Experimental results

Experiment gives Mo0.75Re0.25 (Im-3m, McMillan) an electron–phonon coupling constant of 0.74.
Experiment gives YB2Ru3 (P6/mmm, polycrystal, McMillan) an electron–phonon coupling constant of 0.35.